| Material | Band gap (eV) |
|---|---|
| (TaSe₄)₂I | 0.26 |
| gold monoselenide | 0.6 |
| LaS1.86Se0.14 | 2.5 |
| ZnSc₂Se₄ | 1.35 |
| Bi1.5Sb0.5Te1.7Se1.3 | 0.24 |
| K0.8Fe1.6Se2 | 0.5 |
| palladium diselenide | 0.4 |
| TlMo₆Se₈ | 0 |
| CsAgPSe₃ | 2.55 |
| LaFS0.81Se0.19 | 2.53 |